[experimental] Cs2GaP4H3O14 (P21/c): unit cell = 14.11 Å³ per atom
[experimental] FeAg3(CN)6 (P-31m, powder, 295 K): unit cell = a = 7.028 Å, c = 7.255 Å
[experimental] Nd2Co7B3 (P6/mmm): unit cell = a = 5.135 Å, c = 12.737 Å, 12.12 Å³ per atom
[experimental] PbCrO4 (P21/c, powder, monazite-type monoclinic, P21/n setting, 300 K): unit cell = b = 7.41 Å, c = 6.779 Å
[experimental] CePtCd (P-62m, powder): unit cell = a = 7.638 Å
[experimental] Na2IrF6 (P321, powder): unit cell = a = 9.329 Å, c = 5.134 Å
[experimental] LaWN3 (R3c, film): unit cell = a = 5.67 Å, c = 13.79 Å
[experimental] C7H4N (P21/c, 296 K): unit cell = 10.44 Å³ per atom
[experimental] HfTl2PbS4 (C2/c): unit cell = a = 15.47 Å, b = 8.226 Å, c = 6.71 Å
[experimental] Mg3Mn3B2O10 (P21/m): unit cell = 9.76 Å³ per atom
[experimental] HoSF (P4/nmm): unit cell = a = 3.765 Å, c = 6.819 Å, 16.11 Å³ per atom
[experimental] SmMnSi (P4/nmm, powder): unit cell = a = 4.045 Å
[experimental] Sr7Nb6O21 (R-3): unit cell = a = 5.67 Å, c = 48.364 Å, 13.20 Å³ per atom
[experimental] NbRh8 (Fm-3m): unit cell = a = 3.835 Å
[experimental] Sb0.8Bi0.2SI (Pnma, 300 K): unit cell = a = 8.528 Å, b = 4.11 Å, c = 10.187 Å
[experimental] CePt2 (Fd-3m, polycrystal): unit cell = a = 7.73 Å